The band gap is 10.1 eV for Li₂B₄O₇, 3.54 eV for Li₄SnS₄, 0 eV for BiLi, 4.0 eV for Li₄WO₅, 8.0 eV for Li₃PO₄, 2.23 eV for LiCu₃TiS₄, 4.12 eV for Li₄MgGe₂S₇, 3.9 eV for Li₂ZnSiS₄, 3.88 eV for Li₆PS₅Cl and 3.71 eV for LiLaSiS₄.